RhBe₂ has a forbidden gap of 0 eV. It is a metal. LuRhO₃ has a forbidden gap of approximately 2.2 eV. Sc₆RhTe₂ has no forbidden gap: it is a metal. B₄Rh₄Th has a forbidden gap of 0 eV. It is a metal. What is the forbidden gap of Sc₃Rh? It has none, as it is a metal. Ca₃B₆Rh₈ is a metal, with no forbidden gap.